Li₂Ti₆O₁₃ has a band gap of approximately 3.52 eV.

What is the band gap of LiNb0.11Ta0.89O3? It is around 4.01 eV.

The conduction band of Li₂Cd₃(SeO₃)₄ lies about 4.88 eV above its valence band.

Li₄WO₅ has a band gap of 4.0 eV.

With a band gap of 3.9 eV, Li₂SrTa₂O₇ is a wide-gap material.

LiCaAlF₆ is an insulator with a band gap of about 12.65 eV.